The band gap is 3.46 eV for Na0.5Bi2.5Nb2O9 and 1.87 eV for NaAsSe2.